Table 5. Forbidden gap of some solids
Material	E_g (eV)
Mg(SbO3)2	4.05
La4InSbS9	2.07